Table 6. Bandgap of some solids
Material	E_g (eV)
Ba2YTaO6	4.6
Ta0.5Hf0.5N0.5O1.5	2.27
Cd2Os2O7	0.08
Sm2Ti2O7	3.5
TiOF2	2.97
Bi0.6Dy0.4VO4	2.62
La2CrO6	2.39
EuCu3Fe4O12	0.12
BaZnBO3F	5.56
Ba2MgMoO6	2.7